Some typical values of the band-gap energy are 1.47 eV for Tl₂TeI₆, 2.8 eV for TlI, 4.75 eV for ZnI₂ and 2.02 eV for Bi₄Br₃IO₄.